How wide is the gap in KV₃O₈? It's around 1.91 eV.

The accepted value for the gap of KSb is approximately 0.9 eV.

KC₃ has no gap: it is a metal.

KZrCuS₃ exhibits a gap of 1.4 eV.

It takes around 2.4 eV to lift an electron across the gap of KCuLa₂S₆.

K is a metallic conductor, and has no gap.